| Crystal | Bandgap (eV) |
|---|---|
| K2Ag2GeSe4 | 2.0 |
| Cs2ZnGe3Te8 | 1.07 |
| Li2PbGeS4 | 2.41 |
| BaGe7P12 | 1.6 |
| Ru2Ge3 (high-temperature) | 0.34 |
| germanium(II) sulfide (GeS) | 1.65 |
| Eu2ZnGe2S6O | 2.35 |
| K2Cu2GeS4 | 2.3 |
| indium digermanate (In2Ge2O7) | 4.43 |
| Ag4Ge | 0 |